Band gap
- K4GeSe4: 2.46 eV
- Ba2AsSbSe5: 1.43 eV